| formula | value [GPa], measured |
|---|---|
| K2Ca(CO3)2 (R-3m, 298 K): Polyhedral bulk modulus, -V dP/dV, of the CaO6 octahedron under hydrostatic pressure (not biaxial strain) from 0 to about 6 GPa in the R-3m phase at 298 K, by a second-order Birch-Murnaghan fit to the octahedron's volume. A positive value means that the octahedron shrinks as pressure rises | 65 |
| Zr (P6/mmm, omega (hexagonal) to beta (bcc), 300 K): onset of omega to beta (bcc) transition on compression | 35 |
| In2O3 (Pbca, powder): Pressure below which Raman modes of Pbca (Rh2O3-III type) In2O3 first appear in the Pbcn (Rh2O3-II type) phase on decompression at room temperature; Pbcn is the higher-pressure phase | 40 |
| Rh (Fm-3m, powder): Zero-pressure bulk modulus K0 = -V dP/dV from a Vinet fit to the room-temperature compression of the fcc cell, 0 to 55 GPa (fitted with K0' = 5.7 and V0 = 55.046 A^3 per cell) | 251 |
| Pt (Fm-3m): Elastic constant C44 of fcc Pt under 21.4 GPa of pressure (helium medium) at room temperature, up from 73.4 GPa at ambient pressure | 118.6 |
| CeSi2Pt (Cmcm): Hydrostatic pressure (compression, not biaxial strain) at which the incommensurate spin-density-wave order of CePtSi2 vanishes, extrapolated from neutron data taken up to 0.4 GPa. The ordering temperature (1.25 K at ambient pressure) and the ordered moment both fall with pressure | 1 |
| CaB2Si2O8 (Pnma, danburite to danburite-II): danburite to danburite-II on compression | 23 |
| ZrO2 (P21/c): Shear constant C' = (c11 - c12)/2 of ZrO2 once it is in the cubic fluorite structure instead of monoclinic P21/c (the cubic phase's own value, not a difference). Measured on yttria-stabilized cubic single crystals and extrapolated to zero yttria | 167 |
| SiO2 (P41212, powder): Hydrostatic pressure at which tetragonal alpha-cristobalite transforms, on compression, to monoclinic cristobalite II (reversible, first-order displacive transition; approximate) | 1.5 |
| CdS (F-43m, nanostructure): Pressure at which undoped zinc-blende CdS nanocrystals transform to the rock-salt structure on compression (the transition is reversible) | 4.89 |
| Te (P3121, trigonal Te-I, 300 K): Te-I to high-pressure phase (Te-II/Te-III onset), from slope change of Raman modes on compression | 4 |
| TiOCl (Pmmn, powder, orthorhombic FeOCl-type, 300 K): orthorhombic Pmmn to monoclinic P2_1/m | 16 |